Zn0.51Ga0.49N0.49O0.51
Energy gap: 2.65 eV

ZnF2
Energy gap: 7.0 eV